It takes about 2.43 eV to lift an electron across the band gap of Ag3PS4.

It takes 2.28 eV to lift an electron across the band gap of CsBiGeS4.

For LiLaSiS4, the band gap is 3.71 eV.

The valence and conduction bands of Li2CdSnS4 are separated by 3.26 eV.

It takes approximately 1.8 eV to lift an electron across the band gap of Tl3AsS4.

Another example is Al2S3, with a band gap of approximately 4.1 eV.

The conduction band of TlSbP2S6 lies 2.34 eV above its valence band.

Another example is La2O2SO4, with a band gap of around 5.3 eV.

It takes 2.17 eV to lift an electron across the band gap of K2Cu2ThS4.

Cu3TbS3 has a band gap of around 1.62 eV.